For bismuth chloride oxide, $E_g$ = 3.22 eV.

What is the bandgap of BaBiClO2? It is approximately 3.71 eV.

It takes about 1.4 eV to lift an electron across the bandgap of CuTeCl.

The bandgap in Cs3Sb0.48Bi1.52Cl9 amounts to 2.88 eV.